Na2ZnSnS4 has a 3.1 eV energy gap. The energy gap in Na2ZnSe2 amounts to about 2.9 eV. Consider Na2Ta4O11, which has an energy gap of 4.3 eV. NaScTe2 exhibits an energy gap of about 1.2 eV. Take the energy gap of NaSb to be 0.82 eV. Take the energy gap of NaAsS2 to be around 2.23 eV.